Silver thioarsenite is characterized by a band gap of 2.0 eV. Ag2SrSiS4 exhibits a band gap of about 2.08 eV. KAgPSe3 has a wider band gap (2.39 eV) than AgFeSe2 (0.23 eV). Ag2In2SiSe6 ($E_g$ = 1.68 eV) is a semiconductor. Silver is a metallic conductor, and has no band gap.